Table 9. Band-gap energy of some solids
Material	Eg (eV)
BiPO₄ (P21/c)	3.85
Li₄WO₅	4.0
MgBi₂O₆	1.8
Lu0.5Tm0.5VO4	3.66
Sr0.97La0.03TiO3	3.12
Yb₂O₃	4.9